NaF possesses a forbidden gap of 11.5 eV.

TiOF2 is known to have a forbidden gap of 2.97 eV.

Take the forbidden gap of Pb2Ti4O9F2 to be 3.0 eV.

Pb2TiOF(SeO3)2Cl exhibits a forbidden gap of around 3.34 eV.